Experimental results

By experiment, one obtains for K2CO3 (P21/c, 298 K) a formation enthalpy of -1151 kJ/mol.
By experiment, one obtains for PtS2 (P-3m1, 298 K) a formation enthalpy of -110 kJ/mol.
By experiment, one obtains for ZrO2 (P21/c, at 298.15 K) a formation enthalpy of -1101 kJ/mol.
Measurements on UAl3 (Pm-3m, 298 K) yield a formation enthalpy of -108.4 kJ/mol.
By experiment, one obtains for Ti4Pb (P63/mmc) a formation enthalpy of -83 kJ/mol.
By experiment, one obtains for Fe3(CO)12 (P21/c, 298 K) a formation enthalpy of -1849 kJ/mol.
By experiment, one obtains for MgH8(ClO2)2 (Pbcn, 298.15 K) a formation enthalpy of -1899 kJ/mol.
Measurements on ScPd (Pm-3m) yield a formation enthalpy of -179 kJ/mol.
Measurements on Rb2SiF6 (Fm-3m, 298.15 K) yield a formation enthalpy of -2912 kJ/mol.
Measurements on AuSc (Pm-3m) yield a formation enthalpy of -152 kJ/mol.
Measurements on PbSe (Fm-3m, give or take 0.031, by oxide-melt solution calorimetry) yield a formation enthalpy of -99.2 kJ/mol.
Measurements on ZnC2O4 (P21/c, powder) yield a formation enthalpy of -984.7 kJ/mol.